Band gap
- PdH: 0 eV
- KH2PO4: 7.0 eV
- RbH: 4.91 eV
- Mg2CoH5: 2.0 eV